| Crystal | E_g (eV) |
|---|---|
| TlMo6Se8 | 0 |
| CaFeSeO (Pnma) | 1.83 |
| GeS0.63Se0.37 | 1.42 |
| Sc2Se3 | 2.13 |
| SnS0.83Se1.17 | 1.53 |
| RhSeCl | 1.4 |
| CsSc(SeO3)2 | 5.2 |
| YbSe | 1.35 |
| ZnIn2Se4 | 1.82 |
| CuInS0.8Se1.2 | 1.09 |